SrTmCuS₃ (E_g = 2.57 eV) is a semiconductor.

How wide is the band gap in CdSnSBr₂? It's approximately 2.72 eV.

The band gap of HgGaInS₄ is 2.41 eV.

The valence and conduction bands of HfS0.51Se1.49 are separated by 1.35 eV.

Going from MnGa₂S₄ to BaS, the band gap rises from 3.47 eV to 3.8 eV.